CuGaSSe has a band gap of 2.08 eV. CdGa₂S₂Se₂ has a 2.67 eV band gap.